formula & method & direction of the moments \\
\hline
Fe4N (Pm-3m, at room temperature, from magnetisation curves, on a film) & experiment & along [100] \\
VCl2 (P-3m1, in a 120° structure, by neutron polarisation analysis) & experiment & in the ac plane \\
UMn2Ge2 (I4/mmm, at a low temperature, by pulsed-field magnetisation, on a single crystal) & experiment & along c \\
Co(SbO2)2 (P42/mbc, by neutron diffraction, on a powder) & experiment & along c \\
CsCrF4 (P-62m, in a nearly 120° pattern, by neutron diffraction, on a powder) & experiment & in the basal plane \\
TbN (Fm-3m, at a low temperature, by neutron diffraction) & experiment & along [111] \\
CeCuSi (P63/mmc, by magnetic measurements, on a single crystal) & experiment & in the basal plane \\
HoB2 (P6/mmm, at 2 K, by magnetisation, on a single crystal) & experiment & tilted by 50° from the basal plane \\
Ba2NiTeO6 (R-3m) & experiment & along c \\
CeSbTe (P4/nmm, at 1.5 K, by neutron diffraction, on a powder) & experiment & along c \\
LuFe2O4 (R-3m, by magnetometry, on a single crystal) & experiment & along c \\
TbFe3(BO3)4 (P3121, at 2 K, by neutron diffraction, on a powder) & experiment & along c \\